{"formula": "C5H8F4N2O (C2/c, 93 K)", "source": "measured", "unit cell": "a = 10.33 Å, b = 10.607 Å, c = 6.864 Å"}
{"formula": "YbAgGe (P-62m)", "source": "measured", "unit cell": "a = 7.052 Å, c = 4.139 Å, 19.81 Å³ per atom"}
{"formula": "HfI4 (C2/c)", "source": "measured", "unit cell": "40.23 Å³ per atom"}
{"formula": "CaGa2O4 (Pna21)", "source": "measured", "unit cell": "a = 10.189 Å, b = 7.725 Å, c = 9.032 Å, 12.69 Å³ per atom"}